Table 3. Band-gap energy of some solids
Material	E_g (eV)
holmium dodecaboride	0
manganese aluminum boride (Mn2AlB2)	0
iron tetraboride	0
holmium nickel borocarbide (HoNi2B2C)	0